SrErCuTe3 (Cmcm, 293 K) was studied experimentally, and its unit cell equals b = 14.412 Å. As measured, Mn2C7S2O7 (P212121, 293 K) is found to have a unit cell of a = 6.853 Å, b = 10.058 Å, c = 17.306 Å, 16.57 Å³ per atom. Ce5Sn4 (Pnma) was studied experimentally, and its unit cell equals a = 8.333 Å, b = 16.001 Å, c = 8.473 Å, 31.38 Å³ per atom. CeSn3 (Pm-3m) was studied experimentally, and its unit cell equals a = 4.721 Å.